Ba₂YInSe₅
Band gap: 2.31 eV

Y₂S₃
Band gap: 2.58 eV

YOs₄P₁₂
Band gap: 0 eV

Pt₃Y₇
Band gap: 0 eV